Laboratory data

Mn3GaC (Pm-3m, powder, for Mn, 150 K) by measurement -> ordered moment 1.5 μB
PrCo2P2 (I4/mmm, at 1.5 K, by neutron diffraction, on a polycrystal, for Co) by measurement -> ordered moment 0.82 μB